| Material | Bandgap (eV) |
|---|---|
| Cs2SnCl2.35Br3.65 | 3.4 |
| CsZnDyTe₃ | 2.12 |
| Cs₃Sb₂Cl₉ | 3.0 |
| Cs2SnCl5.6Br0.4 | 3.87 |
| CsPbBr0.3Cl2.7 | 2.86 |
| CsHfCuS₃ | 1.7 |